Table 2. Gap of some solids
Material	Eg (eV)
BBN	3.3
Co(SbO3)2	1.82